Band gap
- Tl₃SbS₃: 1.8 eV
- Cs3Sb1.7Bi0.3Cl9: 2.85 eV
- La₄FeSb₂S₁₀: 1.0 eV
- AuSb₂: 0 eV